K3GeS3(OH)(H2O)'s band gap is about 3.7 eV.

BaNb2P2O11 has a band gap of 3.55 eV.